Table 4. Band gap of some solids
Material	$E_g$ (eV)
DyNbO₄	4.93
LaMnO₃	1.1
Al₄SiO₈	7.7
Zn0.5Mg0.5Ga2O4	4.75
PbSbO₂I	2.48
Sr₂CaTeO₆	3.75
Pr₃WO₆Cl₃	3.34
BaSrZnWO₆	3.5
LaOMnAs	1.07
YTiO₃	1.0